Experimental results

Experiment gives As2.04Se2.25S0.71 (P21/c) a unit cell of a = 4.268 Å.
Experiments find that Sc0.96Y0.04PO4 (I41/amd) has a unit cell of a = 6.585 Å, c = 5.802 Å.